Experimental results

GaSb (F-43m, film, 10 nm): Ferromagnetic Curie temperature of GaSb with a nominal 3.9% of the Ga replaced by Mn (as-grown 10 nm film, some Mn probably interstitial) | measured | value 15 K
Co3(SnS)2 (R-3m, powder): Ferromagnetic Curie temperature of unsubstituted Co3Sn2S2 powder, the x = 0 reference of the Co3Sn2S2-xSex series | measured | value 176 K
Sr3NbFe3(SiO7)2 (P321, powder): Néel temperature of Sr3NbFe3Si2O14, below which the Fe3+ moments order antiferromagnetically, at 120° to one another in the ab plane within each Fe triangle and winding as a helix along c (propagation vector about (0, 0, 0.14)) | measured | value 26 K
GaFeCo2 (Fm-3m, polycrystal): Ferromagnetic Curie temperature of L21 Co2FeGa with no Cr, the reference for the series in which Cr replaces Fe | measured | value 1093 K
InSb (F-43m, film): Approximate ferromagnetic Curie temperature of InSb with 16% of the In replaced by Fe | measured | value 335 K
VPbO3 (P4mm, powder): Nearest-neighbour in-plane V-V exchange J1/kB of PbVO3 (positive is antiferromagnetic), from fitting the measured susceptibility with the frustrated J1-J2 spin-1/2 square lattice (J2/J1 = 0.38, g fixed at 2) | measured | value 203 K
MnP (Pnma, film, 100 nm): Curie temperature (paramagnetic to ferromagnetic order) of a polycrystalline MnP film about 100 nm thick, made of close-packed nanorods on Si(100); approximate, against about 290 K for bulk MnP | measured | value 300 K
MnSi (P213): Helimagnetic ordering temperature under a hydrostatic pressure of 6.6 kbar (29.07 K at ambient pressure) | measured | value 19.6 K
Mn3Pt (Pm-3m, powder): Néel temperature (±10 K) of Mn2.76Fe0.21Pt1.03, with Fe on about 7% of the Mn sites: the triangular antiferromagnet turns directly paramagnetic, without the collinear phase that undoped Mn3Pt has between 365 and 475 K | measured | value 455 K
Mn3Ge (P63/mmc): Néel temperature (antiferromagnetic order) of Mn-deficient Mn2.94Ge, 2% short of Mn, against 365 K for Mn-rich Mn3.20Ge (the temperature itself, not a shift; kind of defect not determined) | measured | value 353 K
TePb (Fm-3m, film): Ferroelectric ordering temperature (cubic to rhombohedral on cooling) of PbTe with 10% of the Pb replaced by Ge; pure PbTe stays cubic | measured | value 260 K
CsCoCl3 (P63/mmc): Néel temperature, below which the Ising-like Co spins order antiferromagnetically, lying along c and alternating in sign from one Co plane to the next | measured | value 20.82 K
GdB6 (Pm-3m): Curie-Weiss temperature (negative means antiferromagnetic exchange) of Gd1-xLaxB6 with x = 0.27 of the Gd replaced by La; its magnitude falls from that of pure GdB6, which has -66 K | measured | value -46 K
Hf(MnSn)6 (P6/mmm, powder): Temperature below which the collinear antiferromagnetic order of Mn (k = 0,0,1/2) turns into an incommensurate helix along c (k = 0,0,0.481 at 2 K) | measured | value 65 K
AlCr4CuS8 (F-43m, polycrystal): Rise of the antiferromagnetic ordering (Néel) temperature under 600 MPa of hydrostatic pressure, TN(600 MPa) minus TN(ambient), where TN(ambient) is 20 K | measured | value 3.2 K
VTe2 (P-3m1): Temperature of the resistivity anomaly at the charge-density-wave ordering (trigonal 1T to monoclinic 1T'') with 10% of V replaced by Ti; around 300 K, lowered from about 475 K in undoped VTe2 | measured | value 300 K
Ca(CoAs)2 (I4/mmm): Spin-glass blocking temperature with 11% of the Co replaced by Ni (the Ni-free crystal is an A-type antiferromagnet with no glassy state) | measured | value 4.8 K
NiPt (P4/mmm): Lowest measured temperature at which chemically ordered (L10) NiPt is still paramagnetic, with no spontaneous moment. This is an upper bound on any Curie temperature, not a transition; the same alloy is ferromagnetic when chemically disordered | measured | value 1.5 K
Ce (Fm-3m): Temperature of the structural transition between fcc gamma-Ce (stable below) and bcc delta-Ce (stable above) at ambient pressure | measured | value 999 K
TePb (Fm-3m): Ferroelectric ordering temperature (structural transition from the cubic phase on cooling) of PbTe with 5% of the Te replaced by S; no transition was seen with 2% S down to 10 K | measured | value 60 K
Pt (Fm-3m): Melting temperature of platinum under a pressure of 85.9 ± 5.6 GPa (±30 K), up from 2041 K at ambient pressure | measured | value 4260 K
InSb (F-43m, film): Approximate ferromagnetic Curie temperature of InSb with 6% of the In replaced by Fe | measured | value 100 K
SrCuO2 (Cmcm): Antiferromagnetic Cu-O-Cu superexchange J/kB along the chains (positive = antiferromagnetic) with 1% of Cu replaced by Pd, from the linear term of the heat capacity: 1930 ± 200 K, against 2060 ± 100 K in undoped SrCuO2, a decrease within the uncertainties | measured | value 1930 K
Mn2AlB2 (Cmmm): Néel temperature (antiferromagnetic order) with 13% of the Mn replaced by Fe | measured | value 340 K
LaGaO3 (R-3c, powder): Approximate temperature of the orthorhombic (Pbnm) to rhombohedral (R-3c) transition with 10% of La replaced by Gd (bracketed between 773 and 823 K), raised from 420 K in pure LaGaO3 | measured | value 800 K
Ba(MnAs)2 (I4/mmm): Néel temperature of the G-type (checkerboard) antiferromagnetic order of the Mn spins, above which the crystal is paramagnetic | measured | value 618 K
La2CoMnO6 (P21/c, film, 4 nm): Ferromagnetic Curie temperature of a 4 nm thick Co-deficient (La2Co0.8Mn1.2O6) film on SrTiO3(001), lower than the 223 K of a 66 nm film | measured | value 190 K
MnPd3 (I4/mmm, powder): Neel temperature of MnPd3, below which the Mn spins order as a collinear antiferromagnet | measured | value 200 K
Sr(CoAs)2 (I4/mmm): Néel temperature of the helical antiferromagnetic order induced by replacing 10% of Co with Ni (undoped SrCo2As2 does not order) | measured | value 26.51 K
NaBr (Fm-3m): Critical (consolute) temperature of demixing of rock-salt (Na,Li)Br solid solutions: the top of the LiBr-NaBr solid miscibility gap, above which Li substitutes for Na in all proportions and below which the mixed crystal separates into Na-rich and Li-rich phases (positive mixing energy); from a thermodynamic fit to the gap boundary measured by X-ray diffraction | measured | value 513 K
Cr2WO6 (P42/mnm, powder): Néel temperature of Cr2WO6: antiferromagnetic order below it, with Cr spins parallel within each Cr bilayer and antiparallel between neighbouring bilayers along c | measured | value 45 K
CoI2 (P-3m1): Néel temperature (antiferromagnetic order) of CoI2 under pressure just below the magnetic collapse at about 12.5 GPa, a tenfold rise from 12 K at ambient pressure | measured | value 125 K